The bandgap of BiOBr0.375I0.625 (1.76 eV) is narrower than that of Bi2Ti4O11 (3.24 eV).

LaBiSSeO ($E_g$ = 0.5 eV) is a semiconductor.

Bi4Ge3O12 is a wide-gap material. Its bandgap is 4.1 eV.

The bandgap of Cs3(Sb0.43Bi0.57)2Br9 is 2.11 eV.

The bandgap in KBiSe2 (alloy) amounts to around 0.84 eV.